Nb3O7F has a forbidden gap of about 3.39 eV. BiOF possesses a forbidden gap of 3.6 eV. The conduction band of Mg(SbO3)2 lies 4.05 eV above its valence band. With a forbidden gap of 2.6 eV, In2O3(ZnO)3 is a semiconductor. NpNiSi2 has a forbidden gap of 0 eV. It is a metal. What is the forbidden gap of Al2NpPd5? It has none, as it is a metal. NpRh3 is a metal, with no forbidden gap. Np is a metal, with no forbidden gap. For NiNb3S6, the forbidden gap is zero. With a forbidden gap of 3.5 eV, Ni(HO)2 is a wide-gap material.